With a band gap of approximately 1.51 eV, Tl₄Sn₅S₁₂ is a semiconductor.

TlFeSe₂ is characterized by a band gap of approximately 0.68 eV.

For TlDyP₂Se₆, the band gap is about 2.03 eV.

What is the band gap of Cs₂AgTlBr₆? It is 0.95 eV.